Forbidden gap
- CsZnHoTe3: 2.12 eV
- BaSrZnWO6: 3.5 eV
- Cu2ZnSn0.8Si0.2Se4: 1.3 eV
- ZnSiP2: 2.1 eV
- Zn3V2TeO10: 2.96 eV
- Cu1.93Zn0.98Si1.03Se4: 2.22 eV
- ZnSc2S4: 2.1 eV
- BaZnBi2: 0 eV
- CsZnGdTe3: 2.12 eV
- ZnSnP14: 1.6 eV